## Nd2ReO5 (P4/n, tetragonal, staggered Re2O8 dimers, 300 K)
Measured results
unit cell: a = 8.726 Å, c = 5.819 Å

## BaLa2PtO5 (P4/mbm)
Measured results
unit cell: a = 6.906 Å, c = 5.938 Å, 15.73 Å³ per atom

## C2H7O3N5S (P21/c, 295 K)
Measured results
unit cell: 10.25 Å³ per atom

## NaY0.9896Er0.0104W2O8 (I-4, 295 K)
Measured results
unit cell: a = 5.198 Å, c = 11.268 Å

## TiC0.33N0.67 (Fm-3m, 298 K)
Measured results
unit cell: a = 4.271 Å

## Li5ReO6 (C2/m, powder, 10 K)
Measured results
unit cell: a = 5.043 Å, b = 8.706 Å, c = 5.007 Å

## Ca2VN3 (C2/c, 293 K)
Measured results
unit cell: 14.09 Å³ per atom

## UReC2 (Pnma)
Measured results
unit cell: a = 5.544 Å, b = 3.229 Å, c = 10.742 Å

## K2Sr(CrO4)2 (R-3m, powder, 298 K)
Measured results
unit cell: a = 5.678 Å, c = 21.027 Å

## YWB4 (Pbam)
Measured results
unit cell: a = 6.037 Å, b = 11.66 Å, c = 3.598 Å

## LaPd (Cmcm)
Measured results
unit cell: a = 3.947 Å, b = 11.036 Å, c = 4.663 Å

## H7C3SO (P-1, 293 K)
Measured results
unit cell: 9.92 Å³ per atom